EuS
Band gap: 1.65 eV

EuAu5
Band gap: 0 eV

Ga0.999Eu0.001N
Band gap: 3.39 eV

Eu2SiO4
Band gap: 2.5 eV

CsEuBr3
Band gap: 2.9 eV

Ba1.9Eu0.1MgSi2O7
Band gap: 6.89 eV